Ho2Al3Si2 is metallic, so its bandgap is 0 eV. The bandgap in LaAlO3 amounts to 5.6 eV.